[experimental] U2N3 (Ia-3, roughly): Néel temperature = 90 K
[experimental] Be13Gd (Fm-3c, from the specific heat, on a single crystal): Néel temperature = 25 K
[experimental] HoNi2P2 (I4/mmm, give or take 0.4, of the Ho moments, by neutron diffraction, on a powder, for Ho): Néel temperature = 2.5 K
[experimental] TlCrO3 (Pnma, by magnetic susceptibility and heat capacity): Néel temperature = 89 K
[experimental] TbNi2P2 (I4/mmm, of the Tb moments, by neutron diffraction, on a powder, for Tb): Néel temperature = 10.2 K
[experimental] GdAs (Fm-3m): Néel temperature = 18.7 K
[experimental] NaMn(GeO3)2 (C2/c, from magnetisation and specific heat): Néel temperature = 7 K
[experimental] Ba3LaRu2O9 (P63/mmc, by elastic neutron scattering, on a polycrystal): Néel temperature = 26 K
[experimental] HoCdCu4 (F-43m): Néel temperature = 7 K
[experimental] BaCr2As2 (I4/mmm, by neutron diffraction, on a powder): Néel temperature = 580 K
[experimental] GdRh2Si2 (I4/mmm, of the Gd moments, by heat capacity and magnetic susceptibility, on a single crystal, for Gd): Néel temperature = 107 K